Reported measurements

## YbCu2 (Imma, at room temperature, by x-ray absorption spectroscopy, on a polycrystal)
Measured results
lanthanide valence: 2.2

## EuNiGe3 (I4mm, roughly, at 30 K, by hard x-ray photoemission, on a single crystal)
Measured results
lanthanide valence: 2.1

## CeSiOs (P4/nmm, by L3-edge x-ray absorption, on a powder)
Measured results
lanthanide valence: 3.16

## KUO3 (Pm-3m, by x-ray absorption spectroscopy)
Measured results
lanthanide valence: 5

## Yb2AlSi2 (P4/mbm, at 80 K, by hard x-ray photoemission, on a single crystal)
Measured results
lanthanide valence: 2.68

## YbCu2Si2 (I4/mmm, by hard x-ray photoemission, on a single crystal)
Measured results
lanthanide valence: 2.8